Consider La₃GaS₅O, which has a forbidden gap of 2.3 eV.

What is the forbidden gap of lanthanum monoantimonide? It has none, as it is a metal.

For lanthanum chromium triantimonide (LaCrSb₃), the forbidden gap is zero.

LaORuP has no forbidden gap: it is a metal.

The valence and conduction bands of krypton (Kr) are separated by 11.61 eV.

K₂Cd(SeO₃)₂ is a wide-gap material. Its forbidden gap is around 4.77 eV.